Nb₃Bi is a metal, with no band gap.

What is the band gap of PtNb? It has none, as it is a metal.

NbSe₃ is a metallic conductor, and has no band gap.

Sr₅Nb₄O₁₅ is characterized by a band gap of approximately 4.04 eV.

The band gap of CoNb₃S₆ is 0 eV, as it is metallic.

The conduction band of Nb₃Se₅Cl₇ lies about 1.49 eV above its valence band.

How wide is the band gap in Hg₂Nb₂O₇? It's 1.8 eV.

The band gap of Os₂Nb is 0 eV, as it is metallic.

NbTe₂ is a metallic conductor, and has no band gap.

AgNbO₃ is known to have a band gap of 2.8 eV.